Reported measurements

Nb (Im-3m) was studied experimentally, and its product of resistivity and mean free path equals 3.7 10⁻¹⁶ Ω m². Al (Fm-3m, Fuchs) was studied experimentally, and its product of resistivity and mean free path equals 7.6 10⁻¹⁶ Ω m².